Reported measurements

formula & method & plasma energy [eV] \\
\hline
BaNi2As2 (I4/mmm, in the basal plane, 300 K) & experiment & 4.3 \\
TaSe2 (P63/mmc, along c, from the spectral weight below 2,000 cm⁻¹, by infrared reflectivity, on a single crystal) & experiment & 0.75 \\
Tl(NiSe)2 (I4/mmm, roughly, in the basal plane, with narrow and broad Drude terms together, at 300 K, by optical reflectance, on a single crystal) & experiment & 4.5 \\
TiN (Fm-3m, film, 295 K) & experiment & 7.2 \\
HfSi2 (Cmcm) & experiment & 1.5 \\
PdTe2 (P-3m1, in the basal plane, 10 K) & experiment & 4.5 \\
SrRuO3 (Pnma, film) & experiment & 3.4 \\
CoSi2 (Fm-3m, by ellipsometry and spectrophotometry, on an epitaxial film) & experiment & 5.8 \\